The gap is 1.65 eV in Cu₂MgSn₃S₈, against 0.9 eV in BaFMgBi.

MgY₂S₄ has a 2.38 eV gap.

Take the gap of MgBi₂O₆ to be 1.8 eV.

The gap of Zn0.4Mg0.6WO4 is approximately 4.76 eV.

Magnesium silver antimonide possesses a gap of 0.16 eV.

Take the gap of magnesium phosphide to be 1.6 eV.

Cu₂MgSiS₄ has a 3.2 eV gap.

Mg2Ge0.8Si0.2 is a semiconductor with a gap of about 0.71 eV.

It takes approximately 8.2 eV to lift an electron across the gap of magnesium bromide.